What is the band gap of Mn₄Si₇? It is 0.6 eV. The band gap of Cu2.06Zn1.02Ge0.57Si0.41Se4 is 1.54 eV. It takes 5.1 eV to lift an electron across the band gap of CdSiO₃. Si₂Sb₂Te₅ has a band gap of 0.62 eV.